The band gap is 6.36 eV in KSrCO3F, against 1.68 eV in AgCrO2.